Experimental results

In the laboratory, SrCdGeS4 (Ama2, powder) shows a band gap of 2.6 eV.

According to lab measurements, Mg0.2022Ga1.7978O3 (C2/m, beta (monoclinic), UV-vis absorption, 300 K) has a band gap of 5.08 eV.

According to lab measurements, BiOI (P4/nmm, powder, diffuse-reflectance absorption edge) has a band gap of 1.7 eV.

According to lab measurements, W0.919La0.081O3 (P21/c, nanostructure, UV-visible absorbance) has a band gap of 2.46 eV.